Table 8. Band gap of some solids
Material	$E_g$ (eV)
PbSnS2	1.05
NaSbS2	1.73
Ni3Bi2S2	0
Li6PS5I	3.91
Pb5S2I6	1.8
ReSeS	1.39
Cd4GeS6	2.52
K2CdSnS4	2.2
Li2MnSn3S8	1.28
Ag3PS4	2.43